Task: give the experimental result for TiO2 (P42/mnm, at 671 nm, in the basal plane).
Answer: refractive index 2.56

Q: What refractive index has been measured for Mg2.9Fe0.1P2O8 (P21/c, at 589 nm, greatest principal value)?
A: 1.559.

Q: What refractive index has been measured for RbClO3 (R3m, powder, at 589 nm, along c)?
A: 1.484.

Task: give the experimental result for Ca3(PO4)2 (R-3m, at 589 nm, in the basal plane).
Answer: refractive index 1.701